Measured properties

compound, source, electron–phonon coupling constant
"NbC (Fm-3m, rocksalt, McMillan)", measured, 0.848